B4Rh4Th
Band gap: 0 eV

Mn2B
Band gap: 0 eV

B2OsSc
Band gap: 0 eV

CsBe2BO3F2
Band gap: 8.23 eV